HoFe0.5Cr0.5O3's band gap is around 1.94 eV.

For Y2FeC4, the band gap is zero.